C18H14N2O2S2
Band gap: 2.46 eV

LiZnN
Band gap: 1.98 eV

YN
Band gap: 1.5 eV

NbN
Band gap: 0 eV

Mn2As4H32S16N8
Band gap: 2.31 eV

Al23O27N5
Band gap: 6.2 eV

Zr3N4 (I-43d)
Band gap: 1.6 eV

BC2N
Band gap: 2.0 eV

Nb2N
Band gap: 0 eV

LaNi2AsN
Band gap: 0 eV